Measured properties

- BaTiO3 (P4mm, powder, along c, 290 K): Linear compressibility of tetragonal BaTiO3 along the polar c axis, -(1/c)dc/dP, median over the tetragonal range (0 to about 2.6 GPa) at 290 K; positive means the axis shortens under hydrostatic pressure (the source's unique principal axis X1): value (lab-measured) 3.95 1/TPa
- BaTiO3 (R3m, powder, 175 K): Median linear compressibility of rhombohedral BaTiO3 along its polar [111] axis under hydrostatic pressure up to about 2.5 GPa at 175 K (positive means it shortens under pressure): value (lab-measured) 2.74 1/TPa